Reported measurements

- K2CrO4 (Pnma, at 295 K, by nuclear magnetic resonance, for Cr): field gradient asymmetry (measured) 0.43